Magnesium bromide exhibits a band gap of 8.2 eV.

For lanthanum bromide (LaBr3), Eg = 5.3 eV.

For bismuth monobromide, the band gap is 0.22 eV.

Take the band gap of Re6S8Br2 to be 1.7 eV.